The conduction band of Sn2SbS1.8Se0.2I3 lies 1.6 eV above its valence band.

Cadmium tin phosphide (CdSnP₂) (E_g = 1.17 eV) is a semiconductor.

AgGaSnSe₄ is known to have a forbidden gap of about 1.7 eV.

E_g(SmZnAsO) = 1.9 eV.

The conduction band of CsCdSmSe₃ lies 2.47 eV above its valence band.

Samarium copper oxide (Sm₂CuO₄) is a semiconductor with a forbidden gap of approximately 1.2 eV.

The forbidden gap of samarium (Sm) is 0 eV, as it is metallic.

How wide is the forbidden gap in samarium orthotantalate? It's 3.68 eV.

Samarium orthoferrite's forbidden gap is 2.06 eV.

UIrSi₃ is a metal, with no forbidden gap.